NiS2 and RuS1.96 have forbidden gaps of 0.27 and 1.38 eV, respectively. The accepted value for the forbidden gap of CuSbS2 is about 1.5 eV. For GdSF, the forbidden gap is 2.53 eV. CsHfCuS3 is known to have a forbidden gap of approximately 1.7 eV. KSbP2S6 ($E_g$ = 2.9 eV) is a semiconductor.